The gap of K2ZnTe2 is 3.0 eV. K2EuSiSe5 (Eg = 2.0 eV) is a semiconductor.